Laboratory data

CaMnO3 (Pnma, polycrystal) | measured | static permittivity 40
LiNbO3 (R3c, along c, 296 K) | measured | static permittivity 26
Li3VO4 (Pmn21, powder) | measured | static permittivity 6.7
Sr2CoSi2O7 (P-421m, in the basal plane) | measured | static permittivity 8.9
LiCl (Fm-3m, 293 K) | measured | static permittivity 12
Ba4SrTa4O15 (P-3m1, 96.2% dense) | measured | static permittivity 31
InSe (R3m, layered, along c) | measured | static permittivity 7.6
CuBr (F-43m, 300 K) | measured | static permittivity 7.9
Mg2Ge0.98O4 (Pnma, 96.4% dense) | measured | static permittivity 7.3
HoMnO3 (P63cm, along c) | measured | static permittivity 16
AgI (P63mc, along c, 213 K) | measured | static permittivity 6.8
Li2ZnTi3O8 (P4332) | measured | static permittivity 27